NaBiO3's energy gap is 2.6 eV. The energy gap of Mg3Sb1.2Bi0.8 is approximately 0.24 eV. For PbBiO2Cl, the energy gap is 2.55 eV. TlBiS2 (Eg = 0.4 eV) is a narrow-gap material.